Experimental results

formula	ordered moment (measured) [μB]
Ca2FeReO6 (P21/c, powder, monoclinic double perovskite, low-temperature phase 1, for Re, 2 K)	-0.81
Gd(MnGe)2 (I4/mmm, give or take 0.2, at 5 K, by neutron diffraction, on a powder, for Mn)	2.1
GdMnSi (P4/nmm, for Mn, 4.2 K)	1.63
DyNi2B2C (I4/mmm, for Dy)	8.5
InMnO3 (P63cm, at 1.5 K, by neutron diffraction, on a powder, for Mn)	3.25
MnO (Fm-3m, at 2 K, by neutron diffraction, on a powder, for Mn)	4.61
GeNiU (Pnma, for each U atom, at 20 K, by magnetic structure refinement, on a single crystal, for U)	0.91
Cu0.98Mn0.96As (Pnma, orthorhombic, for Mn, 6 K)	4.3